composition & method & unit cell \\
\hline
BaLaCoSbO6 (I4/m, 300 K) & experiment & a = 5.707 Å, c = 8.062 Å \\
EuTiO3 (Pm-3m) & experiment & a = 3.905 Å, 11.91 Å³ per atom \\
LiScO2 (I41/amd, powder) & experiment & a = 4.182 Å, c = 9.318 Å \\
PrSi2Ni2 (I4/mmm) & experiment & a = 4.043 Å, c = 9.619 Å, 15.72 Å³ per atom \\
C12H22CdCl2N4S2 (P-1, 293 K) & experiment & 10.82 Å³ per atom \\
SrFeO2 (P4/mmm) & experiment & a = 3.991 Å, c = 3.475 Å, 13.84 Å³ per atom \\
CaTi4Cu3O12 (Im-3) & experiment & a = 7.404 Å, 10.15 Å³ per atom \\
Rb2PdF6 (Fm-3m) & experiment & a = 8.57 Å, 17.48 Å³ per atom \\